For Ba3(VO4)2, E_g = 3.8 eV.

Another example is thulium vanadate, with a band gap of 3.7 eV.